Energy gap
- La₃Ni₄P₄O₂: 0 eV
- P (black): 0.3 eV
- MnP₄ (C2/c): 0.28 eV
- NbPRh: 0 eV
- CuPS₃: 2.2 eV
- Ga1.04In0.96P2: 1.9 eV